Table 5. Band gap of some solids
Material	$E_g$ (eV)
Tl4SiSe4	1.7
Zn0.33Cd0.67Se	1.99
Rb3AuP2Se8	2.22
Dy4O4Se3	1.32
Cd4SiSe6	1.95
Pb2NbO2(SeO3)2Cl	3.67
CsCu5Se3	1.4
HfSe2	1.13
ZnIn2Se4	1.82
TlSe	0.74